The band gap is 0.22 eV for indium(II) telluride, 1.33 eV for In2FeS3.6Se0.4, 0.99 eV for AgIn5Te8 (alloy), 1.38 eV for In2FeS4, 2.02 eV for BaCu3InS4 and 1.51 eV for CdIn2Se4 (α).